Pb₂V₂Se₂O₁₁
Band gap: 2.39 eV

Li₅AlSe₄
Band gap: 3.65 eV

KBiSe₂ (alloy)
Band gap: 0.84 eV

Sn₂SbSe₂I₃
Band gap: 1.22 eV

LiAsSe₂
Band gap: 1.06 eV

Nb₂Se₃
Band gap: 0 eV

Ba₂BiInSe₅
Band gap: 1.4 eV

ZnSe0.91Te0.09
Band gap: 2.42 eV

Na₄MgGe₂Se₆
Band gap: 2.53 eV

Nd₂Se₃
Band gap: 1.6 eV